Some typical values of the bandgap are 0 eV for B2OsSc, 4.24 eV for ScV0.1P0.9O4, 0 eV for scandium diboride and 4.2 eV for Ba2ScSbO6.